Measured properties

composition, source, value [atm]
"RbBr (Fm-3m): Pressure at which RbBr changes from rocksalt to the CsCl-type structure, the CsCl type being stable above it", measured, 4550